Measured properties

| compound | value [10^-2 eV/GPa], measured |
|---|---|
| GaAgS2 (I-42d): Direct band gap slope dEg/dP under hydrostatic pressure, not biaxial strain; approximate, per GPa of compression, positive means the gap widens; linear from ambient pressure to 10.2 GPa, with no break at the chalcopyrite-to-monoclinic transition | 4 |
| GaAgS2 (I-42d): Pressure slope of the direct band gap of AgGaS2 (positive: the gap widens, by about 0.04 eV per GPa), holding through the chalcopyrite I-42d phase and the monoclinic (Cc) phase that replaces it near 4 GPa; the gap rises linearly up to 10.2 GPa with no jump at the chalcopyrite-to-monoclinic transition | 4 |